Hf3Ge is a metal, with no band gap.

The band gap of Mg2Ge0.2Si0.8 is 0.79 eV.

Cu2.07Zn1.06Ge0.86Si0.10Se4 is known to have a band gap of 1.36 eV.

Sr1.3Pb0.7GeSe4 is a semiconductor whose band gap is 1.65 eV.

Na2ZnGe2S6 (E_g = 3.25 eV) is a wide-gap material.

The conduction band of ZnGa2GeN4 lies approximately 3.02 eV above its valence band.